Cs₂AgSbBr₆
Energy gap: 1.64 eV

RbPb₂Br₅
Energy gap: 3.51 eV